Reported measurements

formula	value (experimental) [meV]
Mn(BiTe2)2 (R-3m, film, 1 layer, 12 K): Lower bound on the indirect band gap of a one-septuple-layer MnBi2Te4 film: depth of the valence band maximum below the Fermi level, with no conduction band seen (uncertainty 100 meV)	780
Cr2FeS4 (Fd-3m, polycrystal): Activation energy E of electrical resistance, R = R0 exp(E/kT), in the paramagnetic state with 8% of the Fe missing (nominal Fe0.92Cr2S4); it rises with Fe deficiency	58
CoBr2 (P-3m1): Exchange constant J' between adjacent Co planes in CoBr2, fitted to measured spin waves with an anisotropic effective S=1/2 Hamiltonian; negative means antiferromagnetic, favouring planes that alternate in sign	-0.97
YbMnSb2 (P4/nmm, 1.5 K): Next-nearest-neighbour in-plane Mn-Mn exchange (along a) times spin, S*J2, fitted to spin waves of the C-type antiferromagnet (H = sum of J Si.Sj, each pair once; positive is antiferromagnetic)	10.4
Cu2O (Pn-3m, film): Ionisation energy of the acceptor assigned to nitrogen on an oxygen site in Cu2O, measured upward from the valence band maximum, at about 1e18 N atoms per cm3	121
InP (F-43m, nanostructure, 15 K): Band gap of wurtzite InP minus that of zinc-blende InP, from band-edge photoluminescence at 15 K (1.49 eV against 1.418 eV); positive means the wurtzite gap is wider	80
LaH2 (Fm-3m): Approximate centre of the fundamental vibrational band of interstitial H on octahedral sites in superstoichiometric LaH2+x, below the bands of the regular tetrahedral H, which lie above 90 meV	70
PdSe2 (Pbca): Activation energy of electron conduction in n-type PdSe2 with trace Sb (roughly 20 ppm, partly compensated by Ir): lower end of the 108-113 meV range from resistivity and Hall data. It may approximate the Sb donor depth below the conduction band minimum, though hopping is not excluded and the Sb site is unknown	108